Eg(Cs3Sb0.26Bi1.74Cl9) = 2.95 eV. Another example is Cd₃PCl₃, with a bandgap of around 2.7 eV. What is the bandgap of Nb₂CCl₂? It has none, as it is a metal. NbCl₅ is a semiconductor. Its bandgap is approximately 2.7 eV. The bandgap of RbZn₂BO₃Cl₂ (6.26 eV) is narrower than that of KClO₃ (8.0 eV). CaCl₂ exhibits a bandgap of 10.5 eV. With a bandgap of approximately 1.8 eV, TiOCl is a semiconductor. CuTe₂Cl (Eg = 1.2 eV) is a semiconductor. Cs₂HfCl₆ has a bandgap of around 5.6 eV.